Experimental results

Q: What Debye temperature has been measured for Ba0.33K0.67SbO3 (Pm-3m, cubic perovskite, calorimetric)?
A: 535 K.

Task: give the experimental result for Ti2AlC (P63/mmc, polycrystal, elastic).
Answer: Debye temperature 741 K

Q: What Debye temperature has been measured for Fe0.8Co0.2Sb2S4 (Pnma, doped, orthorhombic berthierite, calorimetric)?
A: 233 K.

Q: What Debye temperature has been measured for YbMnSb2 (P4/nmm, tetragonal layered, calorimetric)?
A: 204 K.

Task: give the experimental result for MoAlB (Cmcm, ceramic, layered orthorhombic MoAlB, calorimetric).
Answer: Debye temperature 675.7 K

Q: What Debye temperature has been measured for SrCo2As2 (I4/mmm, ThCr2Si2-type uncollapsed tetragonal, calorimetric)?
A: 322 K.

Task: give the experimental result for ZrPd2Al (Fm-3m, polycrystal, calorimetric).
Answer: Debye temperature 189 K

Q: What Debye temperature has been measured for Nb0.8Ta0.2 (Im-3m, calorimetric)?
A: 257 K.